Table 9. Band-gap energy of some solids
Material	Eg (eV)
ScBr₃	3.5
Lu0.5Sc0.5FeO3	1.75
Sr₂ScO₃CuS	3.17
PdSc	0
Sc₂S₃	2.8
ScS	0